RuW
Bandgap: 0 eV

RuSb2Te
Bandgap: 1.2 eV

RuGe
Bandgap: 0.15 eV

ruthenium disulfide (RuS2)
Bandgap: 1.3 eV

CuSm3GeS7
Bandgap: 2.29 eV

ZnPS3
Bandgap: 3.4 eV

Cd2GaAgS4
Bandgap: 2.28 eV

Li2CdSiS4
Bandgap: 3.76 eV

HfS1.81Te0.19
Bandgap: 0.88 eV

NaAsS2
Bandgap: 2.23 eV